Experimental results

compound, source, magnetic order
"UNi2 (P63/mmc, of the U moments, by neutron diffraction, at low temperature, for U)", experimental, ferromagnetic
"DyGePt (Pnma, at low temperature)", experimental, antiferromagnetic
"Co3H2Y (R-3m, at 50 K, by neutron diffraction, on a powder of the deuteride)", experimental, ferromagnetic
"AlMnPt (P63/mmc, by neutron diffraction)", experimental, antiferromagnetic
"CeIr2B2 (Fddd, of the Ce moments, down to 0.4 K, by susceptibility and specific heat, on a polycrystal, for Ce)", experimental, ferromagnetic
"CuIr1.5Cr0.5S4 (Fd-3m, cubic spinel (average structure))", experimental, ferromagnetic
NiSO4 (Cmcm), experimental, antiferromagnetic
"Ca3Mn2O7 (Cmc21, powder, orthorhombic n=2 Ruddlesden-Popper, Bb21m)", experimental, antiferromagnetic
"DyNiBi (F-43m, of the Dy moments, by magnetic measurements, on a polycrystal, at low temperature, for Dy)", experimental, antiferromagnetic
"Ce2NiGa12 (P4/nbm, of the Ce moments, on a single crystal, at low temperature, for Ce)", experimental, antiferromagnetic
MnPd (P4/mmm), experimental, antiferromagnetic
"CeRu2Al2B (P4/mmm, powder, tetragonal, 1.5 K)", experimental, ferromagnetic
Mn5PB2 (I4/mcm), experimental, ferromagnetic
"YbPd2Sn (Fm-3m, k = (0, 0, 1), by neutron diffraction, on a polycrystal, at low temperature)", experimental, antiferromagnetic
"Ni2P2U (I4/mmm, of the U moments, by neutron diffraction, for U)", experimental, antiferromagnetic
"Sr2YIrO6 (P21/c, down to 0.43 K, by magnetometry and heat capacity, on single crystals)", experimental, none
"PrCo2Si2 (I4/mmm, of the Pr moments, k = (0, 0, 1), at low temperature, for Pr)", experimental, antiferromagnetic
"Cr3Se4 (C2/m, with ferromagnetic layers that mainly alternate in direction, at 4.2 K)", experimental, antiferromagnetic
Fe3Si5Y2 (P4/mnc), experimental, none
"RbVBr3 (P63cm, in a triangular pattern, by susceptibility and torque measurements, at low temperature)", experimental, antiferromagnetic
"CeCo2P2 (I4/mmm, of the Co moments, with ferromagnetic layers stacked antiferromagnetically along c, for Co)", experimental, antiferromagnetic
"TmMnO3 (Pnma, powder, orthorhombic perovskite, Pnma setting, 2 K)", experimental, antiferromagnetic
"DyCo2Ge2 (I4/mmm, of the Dy moments, down to 1.8 K, by magnetisation and specific heat, on a single crystal, for Dy)", experimental, antiferromagnetic
"TiCo2Ge (Fm-3m, at 2 K, by SQUID magnetometry, on a polycrystal)", experimental, ferromagnetic